| Compound | $E_g$ (eV) |
|---|---|
| Eu3In2P4 | 0.5 |
| EuIr4In2Ge4 | 0.26 |
| EuAu5 | 0 |
| EuO | 1.12 |
| EuPdIn | 0 |
| EuS | 1.65 |